Some typical values of the bandgap are 0 eV for YRuB2, 2.0 eV for BC2N, 1.0 eV for CaB6 and 0 eV for NbB2.